The valence and conduction bands of Bi2Mo0.94W0.06O6 are separated by about 2.56 eV.

Bi0.6Dy0.4VO4 is characterized by a gap of 2.62 eV.